MnZn(GeN₂)₂ is a semiconductor. Its energy gap is approximately 2.6 eV. The energy gap of Mo₃Ge is 0 eV, as it is metallic. Tl₂GeTe₅ is known to have an energy gap of about 0.17 eV. The energy gap of Pb₂GeS₄ (2.29 eV) is narrower than that of SrHgGeSe₄ (2.42 eV). K₄GeP₄S₁₂'s energy gap is 3.0 eV.